Values from experiment

| composition | ordered moment [μB], measured |
|---|---|
| CrCl3 (P3212, 6-layer polytype, film, 1 layer, for Cr) | 2.8 |
| FeP (Pnma, roughly, by neutron diffraction, for Fe) | 0.4 |
| EuCuAs (P63/mmc, powder, hexagonal BeZrSi-type, for Eu, 1.5 K) | 6.95 |
| Cr2F5 (C2/c, powder, for Cr, 2 K) | 3.59 |